Going from silver chromium diselenide to Cu0.8Ag0.2In5S8, the band gap rises from 0.5 eV to 1.34 eV. Consider Eu₃Ag₂Ge₂Se₈, which has a band gap of approximately 2.0 eV. What is the band gap of Ag₈GeS₆? It is about 1.39 eV. The valence and conduction bands of Cs₂BiAgCl₆ are separated by approximately 2.77 eV. Silver bismuth ditelluride (AgBiTe₂) is characterized by a band gap of approximately 0.3 eV. What is the band gap of AgAsSe₂? It is around 0.9 eV. AgIn0.95Sn0.05O2 is a semiconductor whose band gap is around 2.05 eV. The conduction band of Ag₂SrSiS₄ lies 2.08 eV above its valence band. Take the band gap of Ag₂S (monoclinic) to be about 1.0 eV.